Ga0.25Al0.75As is a semiconductor whose band gap is around 2.0 eV.

How wide is the band gap in nickel gallium sulfide? It's approximately 1.5 eV.

The conduction band of Ga2.25As0.75Se2.25 lies 1.7 eV above its valence band.

La3Ga5.5Nb0.5O14 possesses a band gap of 3.95 eV.